CoTeO4 is characterized by a band gap of 2.42 eV. GeBi4Te7 has a 0.21 eV band gap. Ge(BiTe2)2 has a 0.2 eV band gap. For Bi2Te3, the band gap is 0.15 eV. Ga2SeTe2 has a band gap of around 1.27 eV. Ag8GeTe6 ($E_g$ = 0.43 eV) is a narrow-gap material. Take the band gap of AgGaTe2 to be around 1.32 eV. For LiInTe2, $E_g$ = 1.5 eV. For CrSiTe3, the band gap is around 0.4 eV. For Ba3GeTeS4, the band gap is around 2.5 eV.